| Compound | Bandgap (eV) |
|---|---|
| In1.6Ga0.4HgSe4 | 1.69 |
| CsHgBr3 | 3.0 |
| Hg(CNO)2 | 4.4 |
| Li2HgGeSe4 | 2.27 |